MnCd4Te5
Band gap: 1.72 eV

PbGd2Te4
Band gap: 0.46 eV

Li2ZrTeO6
Band gap: 4.06 eV

calcium telluride (CaTe)
Band gap: 4.1 eV